Li₂CdGeSe₄
Gap: 2.5 eV

Li₂GeO₃
Gap: 6.0 eV

LiNbO₃
Gap: 4.0 eV

LiLa₃SnS₇
Gap: 2.4 eV

Li₃SrMnN₃
Gap: 1.11 eV

LiAlB₁₄
Gap: 1.82 eV